Trimolybdenum phosphide has a band gap of 0 eV. It is a metal.

How wide is the band gap in Rb₄Pb(PSe₄)₂? It's about 2.22 eV.

The conduction band of Ga1.04In0.96P2 lies 1.9 eV above its valence band.

The valence and conduction bands of GaAs0.6P0.4 are separated by approximately 1.91 eV.

What is the band gap of Zn₂PN₃? It is around 3.7 eV.

Lithium phosphate (Li₃PO₄)'s band gap is about 8.0 eV.

NaTePO₅'s band gap is 3.83 eV.

HfOsP is a metal, with no band gap.

CaPd₂P₂ has a band gap of 0 eV. It is a metal.

KPAuSe₃ is a semiconductor with a band gap of 1.93 eV.